The valence and conduction bands of Sr2ZnGe2OS6 are separated by approximately 3.3 eV. KVO3 has a band gap of 3.1 eV.